Bi4MoWO12 is characterized by a band gap of 2.59 eV.

The band gap of PbBi4Te7 is 0.2 eV.